Values from experiment

## SrBiO3 (P21/c, film): Film thickness, in pseudocubic unit cells, at which the compressive biaxial (001) misfit strain of SrBiO3 on SrTiO3 (about 8.8% mismatch) is fully relaxed and the in-plane pseudocubic lattice constant is back at its bulk value of about 4.25 A (approximate; relaxation starts at 2 unit cells)
Measured results
value: 6 unit cells